ZnGeGaN3's band gap is 3.03 eV.

UNiGa is metallic, so its band gap is 0 eV.

Cr2GaC has a band gap of 0 eV. It is a metal.

How wide is the band gap in MnGa2Se4? It's 2.5 eV.

With a band gap of around 1.2 eV, ZnGaTe2 is a semiconductor.

The conduction band of Li2Ga2GeS6 lies 3.51 eV above its valence band.